| Material | Eg (eV) |
|---|---|
| Cs2SnBr4.25Cl1.75 | 3.33 |
| Cs₂TeBr₄I₂ | 1.73 |
| Rb₂CuCl₂Br₂ | 1.88 |
| RbGeBr₃ | 2.74 |